Some typical values of the band gap are 2.24 eV for PbTa2V2O11, 0 eV for V3Re7, 0 eV for V2AsC, 0 eV for V3Si, 1.0 eV for VS4, 0 eV for V3AsN, 2.24 eV for V2O5, 0 eV for V3B2, 2.9 eV for Mg2YVO6 and 3.8 eV for Ba3(VO4)2.